Na2SrSiS4
Band gap: 3.87 eV

LaFS0.51Se0.49
Band gap: 2.35 eV